Reported measurements

composition, source, value [mol% CdS]
"InAgS2 (I-42d, 870 K): Upper bound on the solid solubility of CdS in low-temperature (chalcopyrite) AgInS2 at 870 K: less than 2 mol% CdS dissolves along the AgInS2-CdS join, on which Cd replaces Ag and In in equal numbers", measured, 2